Measured properties

Na2AsH15O11 (P21/c) by measurement -> unit cell 9.5 Å³ per atom
C4H8N6O6 (P21/c, 150 K) by measurement -> unit cell a = 8.6 Å, b = 7.58 Å
K2NpO4 (I4/mmm, powder, 295 K) by measurement -> unit cell a = 4.3 Å, c = 13.14 Å
K2Si2Pb2O7 (P-3, powder) by measurement -> unit cell a = 5.63 Å, c = 7.59 Å
ScIr (Pm-3m) by measurement -> unit cell a = 3.21 Å, 16.5 Å³ per atom
Ti3AlC2 (P63/mmc, powder) by measurement -> unit cell a = 3.07 Å
MnWO4 (P2/c, monoclinic wolframite, 1.5 K) by measurement -> unit cell a = 4.82 Å, b = 5.75 Å, c = 4.99 Å
CuO (C2/c) by measurement -> unit cell 10.1 Å³ per atom
Pd3Sn (Pm-3m, powder, 296 K) by measurement -> unit cell a = 3.98 Å
PdSbTe (P213) by measurement -> unit cell a = 6.53 Å
MnSnRh2 (Fm-3m) by measurement -> unit cell a = 6.24 Å, 15.2 Å³ per atom
Rb2NiO2 (I4/mmm) by measurement -> unit cell a = 4.17 Å, c = 13.15 Å
Ho2Be2SiO7 (P-421m) by measurement -> unit cell a = 7.29 Å, c = 4.75 Å, 10.5 Å³ per atom
MoS0.4Se1.6 (P63/mmc) by measurement -> unit cell c = 12.86 Å
YB6 (Pm-3m) by measurement -> unit cell a = 4.1 Å
GdBi (Fm-3m) by measurement -> unit cell a = 6.3 Å
InAgI4O12 (P21/c, 298 K) by measurement -> unit cell 15.2 Å³ per atom
Ca2YNbO6 (P21/c, powder) by measurement -> unit cell a = 5.58 Å, b = 5.81 Å
BaCdAs2O7 (P-1) by measurement -> unit cell a = 5.81 Å, b = 7.3 Å, c = 7.72 Å
LaPd3S4 (Pm-3n, powder, cubic NaPt3O4 type, 300 K) by measurement -> unit cell a = 6.74 Å
Pb3O4 (P42/mbc) by measurement -> unit cell a = 8.86 Å, c = 6.66 Å, 18.7 Å³ per atom
CoHO2 (P63/mmc) by measurement -> unit cell a = 2.85 Å, c = 8.8 Å, 7.8 Å³ per atom
SbH16C5N2Cl5 (Pc, 113 K) by measurement -> unit cell 11.8 Å³ per atom
RbGdS2 (R-3m) by measurement -> unit cell a = 4.11 Å
HC3F2 (P21/c, 173 K) by measurement -> unit cell 11.8 Å³ per atom
Sm2CuO4 (I4/mmm, powder, 295 K) by measurement -> unit cell a = 3.91 Å, c = 11.97 Å
Ga3B4Pt9 (P-62c) by measurement -> unit cell a = 8.75 Å, c = 6.37 Å, 13.2 Å³ per atom
BaSrTi2O6 (Pm-3m) by measurement -> unit cell a = 3.94 Å
MnO2 (P42/mnm) by measurement -> unit cell a = 4.39 Å, c = 2.86 Å, 9.2 Å³ per atom
MgAlB4 (P6/mmm, powder, 16 K) by measurement -> unit cell a = 3.04 Å, c = 6.71 Å
C7H12N2O2 (P-1, 100 K) by measurement -> unit cell 8.3 Å³ per atom
MnTe (P63/mmc, 300 K) by measurement -> unit cell a = 4.15 Å, c = 6.71 Å